Rb₃Bi₂Br₉ has a 2.62 eV band gap. Bi₄O₅I₂ is a semiconductor whose band gap is 2.18 eV. For EuV₂BiO₈, the band gap is 2.64 eV. BiLi has a band gap of 0 eV. It is a metal. The valence and conduction bands of Cs₃Bi₂Br₉ are separated by 2.54 eV. The band gap in Bi₄O₇ amounts to around 1.82 eV.